The band gap of Y₃Si₅N₉O is 4.0 eV.

Europium orthoniobate (EuNbO₄)'s band gap is approximately 4.73 eV.